Reported measurements

Researchers measured ThIr2 (Fd-3m) and found that its formation enthalpy is -234 kJ/mol. Researchers measured SrCeO3 (Pnma, 298.15 K) and found that its formation enthalpy is -1687 kJ/mol. Researchers measured PdSn4 (Ccce) and found that its formation enthalpy is -135 kJ/mol. When ThN (Fm-3m, 298.15 K) is measured, the formation enthalpy is -379 kJ/mol. When PbMoO4 (I41/a, 298 K) is measured, the formation enthalpy is -1053 kJ/mol. When Yb2Sn2O7 (Fd-3m) is measured, the formation enthalpy is -3008 kJ/mol. Researchers measured YbPb (P4/mmm, 298 K) and found that its formation enthalpy is -116.9 kJ/mol. When Mo5Si3 (I4/mcm, 298 K) is measured, the formation enthalpy is -314.4 kJ/mol. When SrSi (Cmcm, powder, 298 K) is measured, the formation enthalpy is -103.4 kJ/mol. When LaCrO3 (Pnma, 298.15 K) is measured, the formation enthalpy is -1536 kJ/mol. Researchers measured NdPt (Pnma) and found that its formation enthalpy is -208.8 kJ/mol. Researchers measured In3Pd2 (P-3m1, at 300 K, by direct drop calorimetry) and found that its formation enthalpy is -285 kJ/mol. When ThO2 (Fm-3m, 298.15 K) is measured, the formation enthalpy is -1227 kJ/mol. Researchers measured C7H6N2 (P21) and found that its formation enthalpy is 152 kJ/mol. When Mn3N1.95 (I4/mmm) is measured, the formation enthalpy is -192.7 kJ/mol. Researchers measured Ag3AsO4 (P-43n, at 298 K) and found that its formation enthalpy is -634 kJ/mol.